RuAsS is characterized by a gap of 1.2 eV.

LaZnAsO is a semiconductor whose gap is approximately 1.5 eV.

GaAs0.2Sb0.8 ($E_g$ = 0.68 eV) is a semiconductor.

Ba2Ti2Fe2As4O is metallic, so its gap is 0 eV.

Another example is Rb3Ta2AsS11, with a gap of 2.21 eV.

Tl3AsSe3 has a gap of 1.3 eV.

How wide is the gap in Ga0.5In0.5As? It's approximately 0.72 eV.

EuFe2As2 is metallic, so its gap is 0 eV.

KHgAs is a narrow-gap material with a gap of 0.14 eV.

Take the gap of RuAs2 to be around 0.8 eV.